Values from experiment

[measured] SrO (Fm-3m): Energy needed to form one Schottky pair (one Sr vacancy plus one O vacancy) in SrO, upper end of the 3.7-4.0 eV range estimated from high-temperature experiments; positive means it costs energy: value = 4 eV
[measured] LiCl (Fm-3m): Photon energy of the absorption peak of the F centre (neutral Cl vacancy) in LiCl assigned to excitation from its bound 1s level up to the conduction band at the L point: value = 4.5 eV
[measured] BaF2 (Fm-3m, 295 K): Peak energy of the cross-luminescence (F 2p valence band to Ba 5p core band) of cubic BaF2 at 2.0 GPa hydrostatic pressure, down from 5.61 eV at 0.1 GPa (5.56 eV at 0.6 GPa, 5.51 eV at 1.4 GPa). It follows the core-valence separation, which narrows under pressure, not the fundamental band gap: value = 5.51 eV
[measured] GaS (P63/mmc, 77 K): Photon energy of the below-gap photoluminescence band of Cd-doped p-type GaS at 77 K, attributed to a complex of a Cd acceptor and a vacancy (a defect emission, not the band gap): value = 1.95 eV
[measured] Cu2GeS3 (Cc, film): Band gap of Cu2GeS3 in its cubic form (the sphalerite-type form with Cu and Ge disordered over shared sites), grown below 500 °C. This is the gap itself, not a shift: it lies 0.32 eV below the 1.55 eV of the ordered monoclinic form in the same study: value = 1.23 eV
[measured] Al2O3 (R-3c, 295 K): Photon energy of the first strong ultraviolet absorption peak that Cr3+ adds below the absorption edge of Al2O3, assigned to charge transfer around the Cr ion (ruby with 0.005 to 0.5 wt% Cr2O3, room temperature): value = 7 eV
[measured] Al2O3 (R-3c, 8 K): Onset photon energy, below the host's absorption edge, for exciting the 290 nm emission of excitons bound to Ti in sapphire; about the same from 10 to 500 ppm Ti: value = 6.2 eV
[measured] Si2Mo (I4/mmm): Formation enthalpy of a thermal vacancy in tetragonal MoSi2, found to form preferentially on the Si sublattice (Si vacancy); positive means energy is needed to create one vacancy; uncertainty 0.1 eV: value = 1.6 eV
[measured] CdF2 (Fm-3m): Thermal binding energy of the deep, two-electron (DX-like) state of dilute In in semiconducting CdF2, counted downward from the conduction-band bottom; taken from the activation energy (0.24 ± 0.01 eV) of the depletion-layer conductance above 200 K: value = 0.24 eV
[measured] GaAgS2 (I-42d, powder): Highest band gap among AgGaS2-CuGaS2 powders with 20% to 100% of the Ag replaced by Cu (the gap itself, not a shift; it is nearly constant over this range): value = 2.35 eV
[measured] Ga2O3 (R-3c, alpha (trigonal, corundum), 300 K): bowing of direct optical gap at Gamma versus Al fraction x, quadratic fit with end points fixed at 5.4 eV (Ga2O3) and 8.6 eV (Al2O3): value = 1 eV
[measured] SrO (Fm-3m): Photon energy of the A-band emission (relaxed 6s6p triplet to the 6s2 ground state) of Pb2+ activator ions in SrO; an absolute transition energy, not a shift: value = 3.16 eV
[measured] UO2 (Fm-3m): Formation energy of one Schottky trio (one U vacancy plus two O vacancies) in UO2; positive means it costs energy; ±0.5 eV; Matzke's 1987 recommended estimate from experimental data: value = 6.5 eV
[measured] InP (F-43m, 10 K): Onset of the Fe3+ to Fe2+(5E) photoionisation absorption of dilute Fe in InP at about 10 K, i.e. the optical height of the Fe2+/Fe3+ acceptor level above the valence-band maximum (positive = above the valence band): value = 0.78 eV
[measured] NaNbO3 (R-3, powder): Indirect band gap of NaNbO3 in the cubic Pm-3m perovskite phase, retained at room temperature as a nanopowder (the gap itself, not a change from the R-3 phase): value = 3.29 eV
[measured] CaF2 (Fm-3m, 300 K): Photon energy of the higher of two partly resolved ultraviolet absorption maxima (the other is at 6.2 eV) that Cr doping adds inside the gap of CaF2, tentatively assigned to Cr2+ (300 K, 0.3 to 2 mol% Cr in the melt); not a band gap: value = 6.45 eV
[measured] Cu2O (Pn-3m, film): Thermal activation energy of the resistivity (Arrhenius fit, 200-300 K) of Cu2O doped with 1.2 at.% Cl; the authors tentatively take it as the depth of a donor level below the conduction band (positive = deeper in the gap): value = 0.36 eV
[measured] ZrO2 (P42/nmc, nanostructure): Photon energy of the emission peak assigned to electron-hole recombination through the in-gap level of the O vacancy (F centre) in tetragonal ZrO2: value = 3.54 eV
[measured] SnO2 (P42/mnm, film): Bowing parameter b of the optical gap (direct-forbidden Tauc edge) of rutile Sn1-xGexO2, with Eg(x) = x Eg(GeO2) + (1-x) Eg(SnO2) - b x(1-x), so that positive b means a gap below the linear interpolation; fitted to films with x = 0 to 0.96, with the ends fixed at 3.81 eV (SnO2) and a literature 4.68 eV (GeO2): value = 1.2 eV
[measured] NaNbO3 (R3c, nanostructure): Indirect band gap of cubic Pm-3m NaNbO3, kept at room temperature as nanocrystals (absolute value; orthorhombic Pbcm NaNbO3 gave 3.45 eV in the same work, and R3c was not measured): value = 3.29 eV
[measured] GaP (P63mc, nanostructure, 4 K): Photon energy at 4 K of the lower of two donor-acceptor pair emission lines in wurtzite GaP, below the band gap of about 2.19 eV; the authors assign it only tentatively to donor and acceptor levels of residual carbon (about 12 ppm, detected mostly as C2, lattice site not determined): value = 2.088 eV
[measured] PbSe (Fm-3m): Approximate energy of the indium impurity band in PbSe above the conduction-band bottom (positive means inside the conduction band), inferred from Fermi-level pinning and resonant scattering at temperatures above 77 K: value = 0.24 eV
[measured] PbSe (Fm-3m, powder): Bowing parameter b of the room-temperature direct band gap of PbSe1-xTex over x = 0 to 1, defined by Eg = (1-x)Eg(PbSe) + x Eg(PbTe) - b x(1-x); negative means the alloy's gap lies above the straight line between PbSe and PbTe (uncertainty 0.011 eV): value = -0.052 eV
[measured] InSe (P-6m2): Acceptor level in Hg-doped p-type InSe, as its height above the valence band top (positive is into the gap), for 0.02 to 0.1 at% Hg; from the 1.237 eV donor-acceptor emission, with the same level found by Hall effect: value = 0.07 eV
[measured] CdTe (F-43m): Band-gap bowing parameter b of CdTe(1-x)S(x), S replacing Te, in Eg = (1-x)Eg(CdTe) + x Eg(CdS) - b x(1-x); one b for the whole CdTe-CdS range, not the dilute limit. Positive b puts the gap below the straight line, so a little S lowers CdTe's gap (measured by Ohata et al. 1973): value = 1.74 eV
[measured] SiC (F-43m): Depth below the conduction-band minimum (Ec minus level; positive means inside the gap) of the deep level attributed to tungsten in W-doped 3C-SiC, by DLTS; a dilute impurity level, not a change of the host gap: value = 0.47 eV
[measured] Al2O3 (R-3c): Peak photon energy of the sub-gap emission band that dilute Sc3+ on Al sites adds to corundum, at 6-100 K, excited in the Sc absorption band at the host's absorption edge (7.5-9 eV): value = 5.65 eV
[measured] SrCl2 (Fm-3m): Activation energy (barrier, positive) for reorientation of the Na-associated M_A+ colour centre in Na-doped SrCl2, which reorients at 145 K (a colour centre, not the plain Na–vacancy dipole; Na concentration not stated): value = 0.34 eV
[measured] Sr3V2O8 (R-3m, polycrystal): Activation energy of bulk oxide-ion conduction with Mo on 10% of the V sites (Sr3V1.8Mo0.2O8.1), 300 to 700 degC in O2; unchanged within error from 0.878 eV in the undoped crystal's high-temperature regime: value = 0.888 eV
[measured] AsS (P21/c): Optical absorption edge of realgar at 4.5 GPa of hydrostatic pressure (not shear), lowered from 2.30 eV at ambient pressure: value = 1.81 eV
[measured] CuI (F-43m): Hydrostatic deformation potential of the lowest direct gap (edge exciton) of the zinc-blende phase, dE0/dln(V) (negative means the gap widens under compression): value = -1.1 eV
[measured] PbSe (Fm-3m, film, 233 K): Bowing parameter of the band gap of PbSe1-xTex films against Te fraction x, at -40 C. The sign is as printed and the abstract gives no defining equation; in the usual form Eg = (1-x) Eg(PbSe) + x Eg(PbTe) - b x(1-x), a negative b puts the alloy's gap above the straight line between PbSe and PbTe: value = -0.096 eV